Consider Cs2Sn0.25Ti0.75Br6, which has a band gap of around 1.81 eV.

HgBr2 is a wide-gap material. Its band gap is approximately 3.6 eV.

It takes 5.3 eV to lift an electron across the band gap of LaBr3.

Cs2Au2Br6 is known to have a band gap of approximately 1.6 eV.

The conduction band of PbBiO2Br lies 2.47 eV above its valence band.

It takes around 2.13 eV to lift an electron across the band gap of Cs3Bi2Br4.44I4.56.